Values from experiment

Researchers measured NbTe2 (C2/m, powder) and found that its unit cell is b = 3.634 Å, c = 9.308 Å.

When Ba3GeS5 (Pnma, 296 K) is measured, the unit cell is a = 12.053 Å, b = 9.55 Å, c = 8.598 Å, 27.49 Å³ per atom.

When CaTe3O8 (C2/c) is measured, the unit cell is b = 5.662 Å, c = 9.994 Å.

When SbH4NCl6 (C2/c) is measured, the unit cell is 18.47 Å³ per atom.

When Rb2TaBr6 (Fm-3m, 296 K) is measured, the unit cell is a = 10.62 Å.

When Gd2Si2O7 (Pna21) is measured, the unit cell is a = 13.87 Å, b = 5.073 Å, c = 8.33 Å, 13.32 Å³ per atom.

Researchers measured TlC6O7N3H2 (P21/c) and found that its unit cell is 12.70 Å³ per atom.

When CuH12C6S2O12F4 (P-1, 153 K) is measured, the unit cell is 10.48 Å³ per atom.

When GeSe (Pnma) is measured, the unit cell is b = 3.81 Å.

When ZrO2 (P21/c, powder) is measured, the unit cell is a = 5.148 Å, b = 5.201 Å, c = 5.321 Å.

Researchers measured TlGaS2 (C2/c, monoclinic layered) and found that its unit cell is a = 10.31 Å, c = 15.07 Å.

Researchers measured Li2O (Fm-3m) and found that its unit cell is a = 4.614 Å, 8.19 Å³ per atom.

When Sr2PrSbO6 (P21/c, powder) is measured, the unit cell is a = 5.879 Å.

Researchers measured DyZrSb (I4/mmm, powder) and found that its unit cell is c = 16.349 Å.

Researchers measured CdPH6C4N2ClO4 (P-1, 293 K) and found that its unit cell is 11.24 Å³ per atom.

When SrErCuTe3 (Cmcm, 293 K) is measured, the unit cell is a = 4.326 Å.